The band gap in PbS amounts to about 0.41 eV. The conduction band of CeTmS3 lies around 1.3 eV above its valence band.